Table 6. Forbidden gap of some solids
Material	$E_g$ (eV)
Ga0.6In0.4Sb	0.4
Dy4GaSbS9	2.58
GaZr2	0
Bi2Ga4O9	2.75
Ga0.4In1.6Se3	2.04
GaPO4	7.1